Al6Re has a band gap of 0 eV. It is a metal.

Copper(I) tetrachloroaluminate (CuAlCl4) has a 4.39 eV band gap.

NaAl(MoO4)2 has a band gap of around 4.5 eV.

Niobium trialuminide is a metallic conductor, and has no band gap.

Magnesium thioaluminate (MgAl2S4) (E_g = 4.14 eV) is a wide-gap material.

It takes around 0.4 eV to lift an electron across the band gap of FeGa2.634Al0.366.

Ytterbium dialuminide (YbAl2) is metallic, so its band gap is 0 eV.

The band gap in CASN amounts to about 4.91 eV.

It takes 1.96 eV to lift an electron across the band gap of Cs2AgTlCl6.

AgAs2La is a metallic conductor, and has no band gap.